Table 7. Band gap of some solids
Material	$E_g$ (eV)
SrZnSnS4	2.83
zinc sulfide	3.67
Cd0.9766Zn0.0234Te	1.51
ZnCd2Se3	1.99
BaZnSnS4	3.25
LaZn3P3	0.4
CaZn2N2	1.9
zinc silicate (Zn2SiO4)	5.4
AuZn	0
zinc iodide (ZnI2)	4.75